Some typical values of the band-gap energy are 2.19 eV for Cs₂BiAgBr₆, 2.5 eV for CsAu, 4.42 eV for Cs2SnCl5.11Br0.89, 1.38 eV for Cs2SnI5.28Cl0.72, 2.45 eV for Cs3Bi0.8Sb1.2Br9, 3.38 eV for Cs₄PbI₆, 2.0 eV for CsCuCe₂S₆, 1.71 eV for Cs₂Sn₂IBr₅, 1.6 eV for Cs₂PdBr₆ and 2.52 eV for Cs3Bi1.6Sb0.4Br9.